LiEuAsS3 has a 2.0 eV gap. What is the gap of EuIr2? It has none, as it is a metal. The gap of EuCu5 is 0 eV, as it is metallic. KEuGeS4 is known to have a gap of 1.71 eV.